Laboratory data

composition, source, value [1e-4 (fraction of R0)]
"Pd (Fm-3m, polycrystal, 273 K): Fractional decrease of the electrical resistance of a Pd wire, (R0 - R)/R0, on going from 1 atm to a hydrostatic pressure of 2075 atm (0.210 GPa) at 273 K, not corrected for the wire's change of dimensions; positive means the resistance falls", measured, 45.95